Experiment gives CaB6 (Pm-3m) a Knoop hardness of 26 GPa.
Experiment gives CaCO3 (Pnma, (100) face, load 1.96 N) a Knoop hardness of 3.4 GPa.